In2Au is a metallic conductor, and has no band gap. The valence and conduction bands of indium germanate are separated by approximately 4.43 eV. What is the band gap of Ag0.5In0.5ZnS2? It is about 1.95 eV. Co3In2S2 is metallic, so its band gap is 0 eV. Zn2In2O5 has a 2.9 eV band gap. InAs0.4Sb0.6 is a narrow-gap material. Its band gap is 0.1 eV. For indium monophosphide, the band gap is about 1.35 eV. Ce3PtIn11 has a band gap of 0 eV. It is a metal. KInSnS4 (Eg = 2.3 eV) is a semiconductor. Consider PbIn6Te10, which has a band gap of 1.08 eV.